Eg(BaZr0.92Fe0.08O3) = 3.2 eV.

The band gap of ZrSSe is 1.46 eV.

What is the band gap of HfZr₂? It has none, as it is a metal.

ZrGeTe has no band gap: it is a metal.